According to lab measurements, NaTiSi2O6 (P-1, 180 K) has a unit cell of 10.92 Å³ per atom.
In the laboratory, Na4Zn9Sb9 (C2/m, powder, monoclinic, own structure type, 300 K) shows a unit cell of a = 28.479 Å, b = 4.472 Å, c = 17.27 Å.
According to lab measurements, NiS1.76Se0.24 (Pa-3, pyrite, 12 K) has a unit cell of a = 5.707 Å.
In the laboratory, YbSF (P63/mmc, powder) shows a unit cell of a = 3.994 Å, c = 16.491 Å.
In the laboratory, C5H7N5Cl2 (Pnma, 150 K) shows a unit cell of a = 13.441 Å, b = 6.477 Å, c = 9.368 Å, 10.73 Å³ per atom.
According to lab measurements, C4H2N (P21/c, 296 K) has a unit cell of 10.64 Å³ per atom.
According to lab measurements, Nb3CoS6 (P6322) has a unit cell of a = 5.76 Å, c = 11.86 Å.
According to lab measurements, ZnS2 (Pa-3) has a unit cell of a = 5.954 Å.
According to lab measurements, H4C6S3N4 (P21/c, 150 K) has a unit cell of 13.61 Å³ per atom.
In the laboratory, CsSmS2 (P63/mmc) shows a unit cell of a = 4.156 Å.
According to lab measurements, Tb5Rh2In4 (Pbam, polycrystal, 295 K) has a unit cell of a = 7.971 Å, b = 18.115 Å.
According to lab measurements, Ba0.7La0.3FeO2.90 (Pm-3m) has a unit cell of a = 3.959 Å.